The band-gap energy is 1.8 eV for NiCr2O4, 0 eV for LaCrSb3, 3.21 eV for GdCrO3, 0 eV for Na2Cr3As3, 3.28 eV for DyCrO3 and 1.94 eV for HoFe0.5Cr0.5O3.